Gap
- Cu2SiS3: 2.56 eV
- Cu3Cd2In3S8: 1.43 eV
- CuTeCl: 1.4 eV
- Cu2SrGeS4: 2.8 eV
- CuHgSCl: 1.52 eV
- Cu3ScS3: 1.86 eV